The valence and conduction bands of SnS1.7Se0.3 are separated by 1.87 eV.

The accepted value for the bandgap of Cd0.37Zn0.63Se is 2.23 eV.

CuGaSe0.75Te1.25 possesses a bandgap of around 1.44 eV.

PdSSe exhibits a bandgap of about 0.65 eV.

LiInSe2 is a semiconductor whose bandgap is 2.86 eV.

The accepted value for the bandgap of Hg0.85Mn0.15Se is about 0.41 eV.

Li2BaSiSe4 possesses a bandgap of around 2.47 eV.

Pd17Se15 is a metal, with no bandgap.

The bandgap of AgCd2GaSe4 is 1.7 eV.

SnSe0.67S0.3I0.03 has a bandgap of 0.97 eV.